Ag5Zn8 is a metallic conductor, and has no band gap.

AgMg has a band gap of 0 eV. It is a metal.

The band gap of La5Ti2AgS5O7 (2.2 eV) is narrower than that of silver aluminum disulfide (AgAlS2) (3.13 eV).

AgScO2 is a wide-gap material with a band gap of about 3.8 eV.

Take the band gap of Eu3Ag2Ge2Se8 to be around 2.0 eV.

AgMo6S8 has no band gap: it is a metal.

Magnesium silver antimonide (MgAgSb) has a 0.16 eV band gap.

Elemental silver is a metal, with no band gap.

For AgIn2, the band gap is zero.